The band gap of ErMo6S8 is 0 eV, as it is metallic. For HoMo6S8, the band gap is zero. K0.3MoO3 exhibits a band gap of about 0.15 eV. Another example is Bi4MoWO12, with a band gap of 2.59 eV. Mo5SiB2 has a band gap of 0 eV. It is a metal. Mo6S6Br2 is metallic, so its band gap is 0 eV.